AuTl has a band gap of 0 eV. It is a metal. K8Na3Tl13 has a band gap of 0 eV. It is a metal.